Experimental results

Sr(FeAs)2 (I4/mmm): Ordered antiferromagnetic moment per Fe in the low-temperature orthorhombic state of Sr1-xCaxFe2As2, unchanged within error as Ca replaces Sr over the whole range of x by measurement -> value 0.9 muB
Mn3Sn (P63/mmc, powder, 5 K): Antiferromagnetic (in-plane) component of the ordered moment per Mn/Fe atom, averaged over the site, at 5 K in canted Mn2FeSn (one third of the Mn replaced by Fe) by measurement -> value 1.91 muB
Na3Co2SbO6 (C2/m): Ordered moment per Co in the antiferromagnetic state at 4 K, only just below the Néel temperature of about 5 K, refined with a zigzag model with k = (1/2, 1/2, 0) and moments along b by measurement -> value 0.9 muB
CrPO4 (Cmcm, powder): Ordered magnetic moment per Cr3+ ion at low temperature in the incommensurate helimagnetic (antiferromagnetic spiral) state of undoped beta-CrPO4, propagation vector (0.331, 0, 0); uncertainty 0.03 muB by measurement -> value 2.32 muB
La2Co2Se2O3 (I4/mmm, powder, 10 K): Ordered magnetic moment per Co atom at 10 K in the noncollinear antiferromagnetic state of La2Co2O3Se2 (propagation vector (1/2, 1/2, 0), nearest-neighbour Co moments in the plane and at right angles to each other) by measurement -> value 3.5 muB
Fe (Im-3m): Approximate value to which the local magnetic moment on an Fe atom rises as Co is substituted into body-centred cubic iron, from 2.2 muB in pure Fe (the Co content at which it is reached is not stated) by measurement -> value 3 muB
MgO (Fm-3m): Paramagnetic (Curie-Weiss) effective moment per Cu ion replacing Mg in rock-salt Mg1-xCuxO, x up to 0.20, with a Weiss temperature near zero. It is not an ordered or saturation moment: spin-1/2 Cu2+ (one unpaired electron) would give 1.73 muB on this scale by measurement -> value 1.9 muB
Al(FeB)2 (Cmmm, powder, 2 K): Saturation moment at 2 K per transition-metal atom (Fe/Mn average) with Mn on 22.8% of the Fe sites; 1.19 muB without Mn by measurement -> value 0.9 muB
Hf(MnSn)6 (P6/mmm, powder, 2 K): Ordered moment per Mn atom at 2 K by neutron diffraction, in the nearly antiferromagnetic helix (k = 0,0,0.481): ferromagnetic Mn planes with in-plane moments, parallel across the Sn-only slab and almost antiparallel across the Hf-containing slab by measurement -> value 2.18 muB
Sm2MnNiO6 (P21/c, polycrystal, 5 K): Magnetic moment per Sm2NiMnO6 formula unit at 5 K and 70 kOe with 3.8% Ni/Mn antisite disorder (Ni on Mn sites paired with Mn on Ni sites); the better-ordered reference, against 5.21 muB at 11.8% by measurement -> value 5.56 muB
MnAsRh (P-62m, 178 K): Total ordered moment per Mn atom at 178 K in the canted state (c components of 1.2 muB parallel between adjacent (001) planes, in-plane components of 2.0 muB antiparallel) by measurement -> value 2.33 muB
YVO3 (Pnma, 85 K): Component along b (Pbnm axes, C-type antiferromagnetic) of the ordered V moment in the monoclinic P21/c (P21/b) phase at 85 K; the other components are 0.49 muB along a and 0.30 muB along c, against a total of 1.72 muB in the Pnma phase at 10 K by measurement -> value 0.89 muB
LaCrO3 (Pnma, powder): Ordered moment per Cr atom in the G-type antiferromagnetic state of LaCrO3 (each Cr antiparallel to its six Cr neighbours), experimental value quoted from Sakai et al. 1996 by measurement -> value 2.49 muB
Ca2CoSi2O7 (P-421m, 2.5 K): Ordered moment per Co atom at 2.5 K and zero field in the antiferromagnetic state (spins in the ab plane, antiparallel within each Co plane and parallel from one plane to the next along c) by measurement -> value 2.8 muB
Fe2As (P4/nmm): Size of the ordered moment per atom on the tetrahedral Fe1 site in the antiferromagnetic state (ferromagnetic Fe trilayers alternating in sign along c); temperature not given in the source, so it may lie below the low-temperature value by measurement -> value 0.95 muB
KMnF3 (Pm-3m, powder, 10 K): Ordered moment per Mn atom at 10 K in the G-type antiferromagnetic state (nearest Mn neighbours antiparallel), uncertainty 0.2 muB; at this temperature the cubic perovskite has tilted to its orthorhombic low-temperature form by measurement -> value 4.8 muB
Na3Co2SbO6 (C2/m, powder): Ordered moment per Co in the antiferromagnetic state at 1.5 K, from a zigzag model with k = (1/2, 1/2, 0) fitted to powder data by measurement -> value 1.79 muB